LaNi5 has a band gap of 0 eV. It is a metal.

It takes about 1.1 eV to lift an electron across the band gap of Cu2NiSnSe4.

CeNi5 is a metal ($E_g$ = 0 eV).

CeNiGe2 is a metal ($E_g$ = 0 eV).

K(NiSe)2 is a metal, with no band gap.

NiB is a metal ($E_g$ = 0 eV).